The bandgap of PrNi2B2C is 0 eV, as it is metallic. For CsGeB3O7, the bandgap is approximately 5.76 eV. The valence and conduction bands of B4.3C are separated by around 2.09 eV. Indium orthoborate (InBO3)'s bandgap is approximately 5.3 eV. The bandgap in boron monoarsenide amounts to 1.82 eV. What is the bandgap of magnesium diboride (MgB2)? It has none, as it is a metal.